Cs3Bi1.2Sb0.8Br9 exhibits a gap of 2.47 eV.

La4FeSb2S10's gap is around 1.0 eV.